BaSnS2 possesses a band gap of around 2.4 eV. Consider Tl4GeS4, which has a band gap of around 2.1 eV. Mo6S8 has no band gap: it is a metal. The accepted value for the band gap of Sr2InO3CuS is 2.29 eV. Barium sulfide is a wide-gap material whose band gap is about 3.8 eV. Consider MnC2(SN)2, which has a band gap of approximately 4.2 eV. CsCuTeS3 is a semiconductor with a band gap of about 2.15 eV. ZrSSe exhibits a band gap of 1.46 eV. The accepted value for the band gap of Pb7Sb8S19 is approximately 1.4 eV. The accepted value for the band gap of HfS0.51Se1.49 is approximately 1.35 eV.